It takes 5.2 eV to lift an electron across the forbidden gap of PbClF. How wide is the forbidden gap in LaS0.254Se0.746F? It's 2.28 eV. Take the forbidden gap of Bi7O5F11 to be approximately 4.05 eV. Another example is SnB2O3F2, with a forbidden gap of approximately 5.1 eV. E_g(K2SbF2Cl3) = 4.01 eV. NH4Be2BO3F2 has a forbidden gap of approximately 8.12 eV.